With a forbidden gap of 1.0 eV, indium(III) telluride (In2Te3) is a semiconductor. Copper gallium telluride is a semiconductor whose forbidden gap is 1.23 eV. The conduction band of stannous telluride lies about 0.18 eV above its valence band. Cd0.9716Zn0.0284Te is characterized by a forbidden gap of 1.53 eV. Hg3Te2I2 has a forbidden gap of approximately 1.93 eV. Ditellurium bromide (Te2Br) possesses a forbidden gap of approximately 0.6 eV.